Experimental results

In the laboratory, Li2HgP4O12 (P21/c) shows a unit cell of 11.8 Å³ per atom.
According to lab measurements, BaGaGe (P6/mmm, 274 K) has a unit cell of a = 4.33 Å, c = 5.11 Å.
In the laboratory, Rb2Gd4Cu4S9 (C2/m) shows a unit cell of 22.1 Å³ per atom.
In the laboratory, Pd (Fm-3m, powder, face-centred cubic, 293.15 K) shows a unit cell of a = 3.89 Å.